## NaCl (Fm-3m, rocksalt (B1) to CsCl-type (B2)): B1 to B2 transition
Experimental results
value: 30 GPa

## Zr (P6/mmm, polycrystal): Shear modulus of polycrystalline hcp (alpha) Zr at zero pressure, lower than the 45.1 GPa of the P6/mmm (omega) phase
Experimental results
value: 36.13 GPa

## ZrO2 (P42/nmc, powder, 295 K): Hydrostatic pressure at which the axial ratio c/(sqrt2 a) of tetragonal zirconia with 3 mol% Y2O3 has fallen to 1 (t to t'' change, oxygen still displaced), at room temperature
Experimental results
value: 18 GPa

## SnO2 (P42/mnm, powder): Bulk modulus of the high-pressure CaCl2-type (Pnnm) phase of SnO2, extrapolated to zero pressure by an equation-of-state fit (uncertainty 6 GPa, K0' = 8), against 205(7) GPa for rutile SnO2 in the same work
Experimental results
value: 204 GPa

## CrVO4 (Cmcm, powder, orthorhombic CrVO4-type to wolframite-type, 300 K): Cmcm (III) to P2/c wolframite (V), approximate
Experimental results
value: 4 GPa

## AgInTe2 (I-42d, powder): Zero-pressure bulk modulus of the high-pressure, cation-disordered, rocksalt-like phase of AgInTe2 (indexed as Cmcm, formed from chalcopyrite at 3-4 GPa), from a Birch-Murnaghan fit with B' fixed at 4; the chalcopyrite phase gives 34.01 GPa in the same experiment
Experimental results
value: 57.51 GPa

## Br (Cmce, polycrystal): Pressure at which the monatomic I4/mmm phase first appears on compressing bromine (Cmce at low pressure, then Immm): onset of the sluggish Immm to I4/mmm transition, above which the two coexist; uncertainty 7 GPa
Experimental results
value: 105 GPa

## ZnSe (F-43m, zinc blende to rock salt): semiconductor-metal transition, zinc blende to rock salt, from resistivity
Experimental results
value: 13.5 GPa

## LaTe (Fm-3m): Volume response of rock-salt LaTe to hydrostatic pressure, as the bulk modulus B = -V dP/dV (positive: the cell shrinks as pressure rises); experimental value quoted from Jayaraman et al. 1982, uncertainty 2 GPa
Experimental results
value: 60.6 GPa

## K2Ca(CO3)2 (R-3m, 298 K): Hydrostatic pressure (compression, not biaxial strain) at which the trigonal R-3m structure turns into a monoclinic C2/m one with tilted carbonate groups, at 298 K
Experimental results
value: 6.3 GPa

## Cd(GaS2)2 (I-4): Hydrostatic pressure up to which the direct band gap keeps widening; it narrows again from 10 GPa upward
Experimental results
value: 8.4 GPa

## SiO2 (Cc): Hydrostatic pressure at which monoclinic (Cc, MC-type) tridymite transforms on compression at room temperature to PO-10 tridymite; PO-10 is retained when the pressure is released
Experimental results
value: 0.4 GPa

## FeCO3 (R-3c, calcite-type, 300 K): high-spin to low-spin transition of Fe2+
Experimental results
value: 44 GPa

## NaSbF6 (Fm-3m, powder): Approximate pressure at which cubic Fm-3m NaSbF6 (ordered ReO3 type) transforms on compression to the rhombohedral R-3 LiSbF6-type phase, with rotated octahedra
Experimental results
value: 0.1 GPa

## BaClF (P4/nmm): Approximate pressure of the reversible transition of tetragonal (matlockite) BaFCl to a monoclinic P21/m phase on compression
Experimental results
value: 22 GPa

## Bi2Se3 (C2/m, monoclinic phase II to bcc-like monoclinic phase III, 300 K): onset of sevenfold C2/m to bcc-like C2/m transition, completed just above 30.5 GPa
Experimental results
value: 26.5 GPa